RbH is a wide-gap material. Its gap is around 4.91 eV.

NH4H2PO4's gap is approximately 6.8 eV.

AlH3 possesses a gap of approximately 3.72 eV.

Ca5As2(NH)2 has a 2.01 eV gap.

NaH4C3N3O4's gap is around 5.06 eV.

Bi2O2(BO2(OH)) exhibits a gap of 2.85 eV.